EuRu4Sb12
Bandgap: 0 eV

DyNiSb
Bandgap: 0.13 eV